Values from experiment

[measured] PrC5O8 (P21/c, 173 K): unit cell = 14.94 Å³ per atom